Table 5. Gap of some solids
Material	Eg (eV)
Ba1.8H2.6I	3.1
BaHf0.057Zr0.943S3	1.87